Experiment gives MgCCo3 (Pm-3m, powder) a unit cell of a = 3.8 Å.
Experiments find that CuSiO3 (Pmma, powder, orthorhombic, CuGeO3 type, standard setting) has a unit cell of a = 8.77 Å, b = 2.83 Å, c = 4.64 Å.
Experiments find that Fe2As2H4O9 (P21/c, 120 K) has a unit cell of 10.6 Å³ per atom.
Experiments find that VAu2 (Cmcm) has a unit cell of a = 8.48 Å, b = 4.81 Å, c = 4.68 Å, 15.9 Å³ per atom.
Experiments find that Cu5P2O10 (P-1) has a unit cell of 11.4 Å³ per atom.
Experiments find that NdInAu2 (Fm-3m) has a unit cell of a = 7.03 Å, 21.7 Å³ per atom.
Experiments find that BiClO (P4/nmm) has a unit cell of a = 3.89 Å, c = 7.35 Å.
Experiments find that CeMn2Ge0.4Si1.6 (I4/mmm, 6 K) has a unit cell of a = 4 Å, c = 10.55 Å.
Experiment gives Eu2O3 (C2/m, monoclinic B-type, C2/m setting) a unit cell of a = 14.12 Å.
Experiments find that Sr2BN2F (Pnma) has a unit cell of a = 9.89 Å.
Experiment gives C10H16N2O8Pd (P1, 200 K) a unit cell of a = 4.89 Å, b = 5.16 Å, c = 13.37 Å.
Experiments find that CuC3N4H6Cl2 (P-1, 295 K) has a unit cell of 11.7 Å³ per atom.
Experiment gives Li5ReN4 (Pmmn, powder, 293 K) a unit cell of a = 6.73 Å, b = 6.63 Å, c = 4.9 Å.
Experiments find that NH4B(CN)4 (I41/a) has a unit cell of a = 7.13 Å.
Experiment gives Rb2PtC2 (P-3m1) a unit cell of a = 5.37 Å, c = 5.22 Å, 26.1 Å³ per atom.
Experiments find that C11H10O3 (P-1, 293 K) has a unit cell of 9.6 Å³ per atom.
Experiments find that BeSiN2 (Pna21) has a unit cell of a = 4.98 Å, b = 5.75 Å, c = 4.67 Å, 8.4 Å³ per atom.
Experiment gives TlNi2Se2 (I4/mmm) a unit cell of a = 3.89 Å, c = 13.41 Å, 20.3 Å³ per atom.
Experiment gives MgH4C5N2O5 (P21, 293 K) a unit cell of 10.1 Å³ per atom.
Experiments find that Zn2AsO6 (P21/c) has a unit cell of 14.0 Å³ per atom.
Experiments find that Ni (Fm-3m, face-centered cubic, 300 K) has a unit cell of a = 3.52 Å.
Experiment gives CoFe2O4 (Fd-3m, nanostructure) a unit cell of a = 8.37 Å.
Experiment gives TlAgTe (Pnma) a unit cell of a = 8.78 Å, b = 4.87 Å, c = 7.76 Å, 27.6 Å³ per atom.
Experiment gives Eu2TeO2 (I4/mmm) a unit cell of a = 3.98 Å, c = 12.58 Å, 19.9 Å³ per atom.
Experiments find that Rb2C2O4 (P21/c) has a unit cell of a = 6.33 Å, b = 10.46 Å, c = 8.22 Å.
Experiments find that Ba3ScB3O9 (P63cm) has a unit cell of a = 9.23 Å, c = 17.14 Å, 13.2 Å³ per atom.
Experiment gives CaCuGe2O6 (P21/c, 328 K) a unit cell of 11.8 Å³ per atom.
Experiment gives Pr3TaO7 (Cmcm, powder, 295 K) a unit cell of a = 10.99 Å, b = 7.51 Å, c = 7.68 Å.
Experiment gives SnH7C3NO5F (P-1) a unit cell of a = 6.04 Å, b = 7.7 Å, c = 8.03 Å.
Experiments find that Cs2TiCu2Se4 (P42/mcm, 153 K) has a unit cell of a = 5.85 Å.
Experiment gives NiAl (Pm-3m) a unit cell of a = 2.88 Å.
Experiment gives SrCrF6 (R-3m) a unit cell of a = 7.11 Å, c = 6.86 Å, 12.5 Å³ per atom.